Reported measurements

[measured] Xe (Fm-3m, 55 K): Relative free-energy difference between hcp and fcc xenon at 55 K (dimensionless; positive means hcp lies above fcc), obtained through a simple model from the stacking-fault energy measured by electron microscopy; uncertainty 2e-3: value = 4 1e-3 1